Experimental results

According to lab measurements, B13N2 (R-3m, polycrystal) has a Knoop hardness of 32 GPa.

According to lab measurements, AlNi (Pm-3m, (100) face) has a Knoop hardness of 2.16 GPa.